compound	value (measured) [A^3 per cell of two formula units]
Te2Mo (P21/m, powder): Room-temperature cell volume of MoTe2 in the trigonal prismatic 2H form (2 formula units), against 301.86 A^3 for 4 formula units of the P21/m form in the same study; the change to 2H shrinks the volume per formula unit by about 0.7%	149.82